NbRuSi is a metal (E_g = 0 eV). What is the band gap of SrRuO₃? It has none, as it is a metal. Zr₂Ru₃Si₄ is a metallic conductor, and has no band gap. What is the band gap of Ge₁₃Lu₃Ru₄? It has none, as it is a metal. RuSbTe is a semiconductor with a band gap of about 0.5 eV. E_g(Pr₂Ru₂O₇) = 0.25 eV. What is the band gap of LuRuB₂? It has none, as it is a metal. Ru₂UZn₂₀ is metallic, so its band gap is 0 eV. The band gap of B₄Ru₄Sc is 0 eV, as it is metallic. PRuTi is a metal, with no band gap.